Band gap
- Nb₃Sn₂: 0 eV
- Cs₂HgSn₃S₈: 2.72 eV
- In₄SnSe₄: 1.6 eV
- Ga₂Sn₂S₅: 2.14 eV